- LiGaS2 (Pna21, along b, 296.7 K): thermal conductivity (measured) 9.108 W/(m K)
- Pb0.8Sn0.2Te0.1Se0.9 (Fm-3m, subtracted, 295 K): thermal conductivity (measured) 0.83 W/(m K)
- Y2SiO5 (C2/c, polycrystal, 295 K): thermal conductivity (measured) 1.95 W/(m K)
- Cu2HgSnTe4 (I-42m, subtracted, 295 K): thermal conductivity (measured) 1.1 W/(m K)
- Pr0.90Fe4Sb12.00 (Im-3, 97% dense, subtracted, 300 K): thermal conductivity (measured) 1.09 W/(m K)
- ZrCoSb (F-43m, polycrystal, 300 K): thermal conductivity (measured) 22 W/(m K)
- In0.64Ga0.36N (P63mc, film, 560 nm, 295 K): thermal conductivity (measured) 3.8 W/(m K)
- FeSe1.8S0.2 (Pnnm, 98.9% dense, subtracted, 300 K): thermal conductivity (measured) 6.07 W/(m K)
- InSe (R3m, along c, 295 K): thermal conductivity (measured) 0.76 W/(m K)
- Ba0.995Ca2.985Na0.02Mg8Bi7.92 (P-3m1, subtracted, 300 K): thermal conductivity (measured) 1.3 W/(m K)
- Zn0.94Mg0.06Se (F-43m, 295 K): thermal conductivity (measured) 9.109 W/(m K)
- BaCu2S2 (I4/mmm, polycrystal, 295 K): thermal conductivity (measured) 0.86 W/(m K)
- NbO2 (I41/a, film, 68 nm, in the basal plane, 295 K): thermal conductivity (measured) 3 W/(m K)
- BeAl1.982Cr0.018O4 (Pnma, 300 K): thermal conductivity (measured) 29 W/(m K)
- BiTeI (P3m1, polycrystal, subtracted, 300 K): thermal conductivity (measured) 1 W/(m K)
- Ga2O3 (C2/m, along a, 295 K): thermal conductivity (measured) 10.9 W/(m K)